Experimental results

GaSe (P-6m2) | lab-measured | elastic constant C13 12.6 GPa
HgCl (I4/mmm) | lab-measured | elastic constant C13 15.64 GPa
AlPO4 (P3221) | lab-measured | elastic constant C13 14.6 GPa
CdS (P63mc) | lab-measured | elastic constant C13 51 GPa